Some typical values of the bandgap are 0 eV for LaRhGe₃, 0 eV for LaRhSi₃, 0 eV for HfRh, 0 eV for Bi₄Rh, 0 eV for CeRh, 0 eV for ErB₄Rh₄, 0.8 eV for Rh₂S₃, 0 eV for CeRh₂Si₂, 0 eV for CaRh₂ and 0 eV for Rh₇B₃.